{"formula": "LiAlH4 (P21/c)", "source": "measured", "highest zone-centre phonon [cm⁻¹]": 1837}